The forbidden gap is 1.9 eV for AgHgAsS₃ and 2.22 eV for Hg₃Se₂Br₂.